Rubidium hexachlorotellurate(IV) is a semiconductor whose band gap is around 2.38 eV.

The valence and conduction bands of Rb2Sn2S8 are separated by about 2.16 eV.

RbOs2O6 has no band gap: it is a metal.

Rb2Sn4S9 exhibits a band gap of 2.56 eV.

Take the band gap of Rb2CuCl2Br2 to be 1.88 eV.

Rubidium fluoride has a band gap of about 10.3 eV.